Band gap
- ScV0.2P0.8O4: 4.18 eV
- LuPO4: 8.27 eV
- Co(SiP)3: 1.46 eV
- Mg3P2: 1.6 eV